CuLaPbS3 exhibits a band gap of 1.5 eV.

For La(CoB)2, the band gap is zero.